Bandgap
- MoC: 0 eV
- InSbMoO₆: 2.9 eV
- Rb₂Ba(MoO₄)₂: 4.4 eV
- Mo₃Ge: 0 eV